Table 8. Band-gap energy of some solids
Material	Eg (eV)
Cs₂PdBr₆	1.6
CsPbBr1.5Cl1.5	2.72
Cs₂Ag₂SnS₄	2.72
Cs₂TeI₆	1.5
CsSmGeSe₄	2.2
CsTaWO₆	3.5